Band gap
- LaGaS2O: 3.0 eV
- Cu0.59Ga0.575Ge0.42S2: 2.41 eV
- Er3GaS6: 3.08 eV
- Ga1.4In0.6O3: 3.98 eV
- GaInO3: 3.3 eV
- BaGa2SnSe6: 1.95 eV
- Ga2Se1.2Te1.8: 1.3 eV
- In0.14Ga0.86Sb: 0.55 eV
- CdGa2S4: 3.44 eV
- InGaS3: 2.73 eV